AgYSiS4 exhibits a band gap of about 3.18 eV. Another example is Cu3PS3Se, with a band gap of around 2.06 eV. LaS3Y is a semiconductor with a band gap of around 2.0 eV. HoMo6S8 has no band gap: it is a metal. Bi2OS2 is a semiconductor. Its band gap is 0.99 eV. Another example is La5Cu6O4S7, with a band gap of 2.0 eV. The band gap of Rb4GeP4S12 is around 3.0 eV. It takes 0.92 eV to lift an electron across the band gap of Cu4SnS4. CuBS2 possesses a band gap of 3.61 eV. How wide is the band gap in CaIn2S4? It's about 1.98 eV.